[experimental] C6H12PON2F6 (P21, 100 K): unit cell = 9.28 Å³ per atom
[experimental] Zn0.72Mg0.28Se (P63mc): unit cell = c = 6.627 Å
[experimental] Tb2CoGe2 (C2/m, polycrystal): unit cell = a = 10.528 Å, b = 4.206 Å, c = 10.189 Å
[experimental] La4Si2S3O7 (I41/amd): unit cell = a = 12.098 Å, c = 14.379 Å, 16.44 Å³ per atom
[experimental] GaTe (C2/m): unit cell = a = 17.404 Å, b = 4.077 Å, c = 10.456 Å
[experimental] RbYP2O7 (P21/c, 293 K): unit cell = 15.96 Å³ per atom
[experimental] Sr3Fe2Cl2O5 (I4/mmm): unit cell = a = 3.938 Å, c = 23.69 Å, 15.31 Å³ per atom
[experimental] CsCaBr3 (Pm-3m): unit cell = a = 5.69 Å
[experimental] Ba6Li2P12Pb3O40 (P-1, 293 K): unit cell = 14.18 Å³ per atom
[experimental] DyNiSn (Pnma): unit cell = a = 7.105 Å, b = 4.453 Å, c = 7.657 Å
[experimental] Rb2NiH12Se2O14 (P21/c, 293 K): unit cell = 11.56 Å³ per atom
[experimental] CsAuSe (Cmcm): unit cell = a = 7.165 Å, b = 8.625 Å, c = 6.862 Å, 35.34 Å³ per atom
[experimental] EuCu1.76As2 (I4/mmm): unit cell = a = 4.215 Å, c = 10.185 Å
[experimental] Na2AgSb (Cmcm): unit cell = b = 7.9 Å
[experimental] UH8C6O6 (P-1, 293 K): unit cell = 10.54 Å³ per atom
[experimental] C6ON2S4F (Cmc21, 293 K): unit cell = a = 6.301 Å, b = 7.921 Å, c = 15.916 Å, 14.19 Å³ per atom
[experimental] Rh0.41Pd0.59 (Fm-3m, nanostructure): unit cell = a = 3.856 Å
[experimental] C10H8NO3 (P-1, 293 K): unit cell = 9.50 Å³ per atom
[experimental] ZrS2O8 (Pnma): unit cell = a = 8.61 Å, b = 5.445 Å, c = 10.89 Å, 11.60 Å³ per atom
[experimental] TaMn2 (P63/mmc): unit cell = a = 4.806 Å, c = 7.952 Å, 13.26 Å³ per atom
[experimental] Ag2C6O5N3H17S2 (P21, 173 K): unit cell = 9.75 Å³ per atom
[experimental] CsDyH2C2SO9 (P21/c, 273 K): unit cell = 13.48 Å³ per atom
[experimental] Sb (Pm-3m): unit cell = a = 3.16 Å, 31.55 Å³ per atom
[experimental] Na2La2Ti3O10 (I4/mmm): unit cell = a = 3.835 Å, c = 28.574 Å, 12.36 Å³ per atom
[experimental] Eu2O2Se (P-3m1, 100 K): unit cell = a = 3.902 Å
[experimental] Zn3As2O6 (P21/c, 120 K): unit cell = 15.22 Å³ per atom
[experimental] C13H8 (Cc, 296 K): unit cell = 10.47 Å³ per atom
[experimental] EuTm2O4 (Pnma, powder): unit cell = c = 11.813 Å
[experimental] Rb2CrF6 (Fm-3m): unit cell = a = 8.523 Å, 17.20 Å³ per atom
[experimental] AlP2H10CN2O6F (Cmcm, 153 K): unit cell = a = 16.592 Å, b = 7.511 Å, c = 7.002 Å, 9.48 Å³ per atom
[experimental] KYW2O8 (C2/c): unit cell = 13.10 Å³ per atom
[experimental] Pr26Ru8In9 (P4/mbm, polycrystal): unit cell = c = 16.195 Å